Cs2LiVO4 is a wide-gap material. Its bandgap is about 3.7 eV. What is the bandgap of caesium antimonide? It is about 1.6 eV.